Laboratory data

CaCo2P2 (I4/mmm, by neutron diffraction, on a powder) by measurement -> direction of the moments in the basal plane
FePS3 (C2/m) by measurement -> direction of the moments perpendicular to the 5.9 Å and 10.3 Å axes
CaMnGe (P4/nmm, by neutron diffraction) by measurement -> direction of the moments tilted 30° from c
UPd2Al3 (P6/mmm) by measurement -> direction of the moments in the basal plane
Ni3V2O8 (Cmce, below 4 K, by neutron diffraction, on a powder and a single crystal) by measurement -> direction of the moments mainly along the 5.9 Å axis
CaMn2As2 (P-3m1, down to 1.8 K, by magnetic susceptibility, on a single crystal) by measurement -> direction of the moments in the basal plane
EuSe (Fm-3m) by measurement -> direction of the moments in the (111) plane
CeRh3B2 (P6/mmm) by measurement -> direction of the moments in the basal plane
FePO4 (Pnma, with a small component along the 5.8 Å axis, at 2 K, by neutron diffraction, on a powder) by measurement -> direction of the moments mostly along the 9.8 Å axis
Be13Gd (Fm-3c, in a spiral that propagates along c, below about 27 K, by neutron diffraction) by measurement -> direction of the moments perpendicular to c
HoSi2Rh2 (I4/mmm, of the Ho moments, by neutron diffraction, for Ho) by measurement -> direction of the moments 28° from c
UAs2 (P4/nmm, by neutron diffraction) by measurement -> direction of the moments along c